Bandgap
- CaMnGe₂O₆: 3.44 eV
- CaAuIn₂: 0 eV
- CaIr₂: 0 eV
- CsCa₂Nb₃O₁₀: 3.65 eV
- CaBi₂: 0 eV
- ScCuCa0.05O2: 3.93 eV